formula, source, mean speed of sound [km/s]
Bi2S3 (Pnma), experimental, 1.8
"CrGeTe3 (R-3, polycrystal)", experimental, 2
"Na2Ga6Te10 (R32, polycrystal, 94% dense, 295 K)", experimental, 1.8
Mn2SiO4 (Pnma), experimental, 4
Ni2SiO4 (Fd-3m), experimental, 5
Mg2Si (Fm-3m), experimental, 5.3
Mg (P63/mmc), experimental, 3.4